Take the band gap of Ti0.96Cu0.04O2 to be around 3.06 eV. Lithium metaborate (LiBO₂) is an insulator. Its band gap is around 7.56 eV. YbFO is known to have a band gap of 2.1 eV. Lutetium(III) phosphate exhibits a band gap of 8.27 eV. The band gap of lithium orthotantalate is around 4.65 eV. With a band gap of approximately 6.56 eV, Ba₂B₅O₉Cl is an insulator. Scandium(III) iodate is a wide-gap material whose band gap is 4.52 eV. The conduction band of Ag₂ZrF₂(SeO₃)₂ lies about 3.12 eV above its valence band. Li₂SnTeO₆ (Eg = 4.0 eV) is a wide-gap material. Consider tellurium dioxide (TeO₂), which has a band gap of approximately 3.8 eV.